Cd4GeS6
Band-gap energy: 2.52 eV

CuBS2
Band-gap energy: 3.61 eV